Zn2PN3 has a wider band gap (3.7 eV) than Rb2CdP2Se6 (2.58 eV). Cd3As1.32P0.68 and P (black) have band gaps of 0.23 and 0.3 eV, respectively. PuP has no band gap: it is a metal. P2Pd3S8 is a semiconductor. Its band gap is about 2.12 eV. ZnSiP2 exhibits a band gap of 2.1 eV. What is the band gap of FePSe3? It is about 1.3 eV. NiPSe3 is characterized by a band gap of 1.2 eV. The conduction band of ScPO4 lies 7.2 eV above its valence band.